CsI is known to have a bandgap of about 6.2 eV.

Bi4ClI3O4 (E_g = 1.81 eV) is a semiconductor.

AgI (wurtzite) is a semiconductor. Its bandgap is 3.0 eV.

BiOBr0.125I0.875 is known to have a bandgap of approximately 1.75 eV.

Rb2PtI6 has a 1.33 eV bandgap.

It takes 3.4 eV to lift an electron across the bandgap of AgIO3.

The valence and conduction bands of BiI3 are separated by 1.7 eV.

The bandgap of Cs2Au2I6 (1.31 eV) is narrower than that of BiOI (1.79 eV).

CsMoO3(IO3) (E_g = 3.1 eV) is a wide-gap material.